| Material | Band-gap energy (eV) |
|---|---|
| SnS0.3Se0.7 | 0.91 |
| CdSnAs2 | 0.26 |
| Ni3Sn | 0 |
| Cu2CdSnSe4 | 0.94 |
| Sn2SbS1.8Se0.2I3 | 1.6 |
| Sr2SnO4 | 4.6 |